The valence and conduction bands of Hg0.316Cd0.684Se are separated by 1.03 eV.

Hg₂Cl₂ exhibits a band gap of around 3.5 eV.

Another example is HgSO₄, with a band gap of 4.13 eV.

The conduction band of SrHgSnS₄ lies around 2.72 eV above its valence band.